The conduction band of BiSBr lies about 1.88 eV above its valence band.

The accepted value for the bandgap of Cs2Sn2Br3I3 is 1.56 eV.

BiSeBr is a semiconductor. Its bandgap is 1.5 eV.

For Cs3Bi2Br4.48Cl4.52, the bandgap is 2.78 eV.

CsPbBr0.3Cl2.7 exhibits a bandgap of approximately 2.86 eV.

How wide is the bandgap in NaBr? It's 7.5 eV.

How wide is the bandgap in K2TeBr6? It's 2.17 eV.

BaBrF possesses a bandgap of 8.3 eV.

The valence and conduction bands of Cs2Sn0.5Ti0.5Br6 are separated by about 1.82 eV.

The bandgap in Bi2BrIO2 amounts to 1.86 eV.